Tl₂SnSe₃
Band gap: 1.3 eV

Tl₂TeBr₆
Band gap: 2.06 eV